EuNi₂P₂ is a metal, with no bandgap.

The accepted value for the bandgap of GaP0.8As0.2 is approximately 2.2 eV.

Take the bandgap of sodium tetrathiophosphate to be about 4.05 eV.

Cs₄GeP₄S₁₂ possesses a bandgap of approximately 3.1 eV.

The valence and conduction bands of Rb₆(PS₅)(P₂S₁₀) are separated by 2.3 eV.

Thallium tetrathiophosphate's bandgap is approximately 2.2 eV.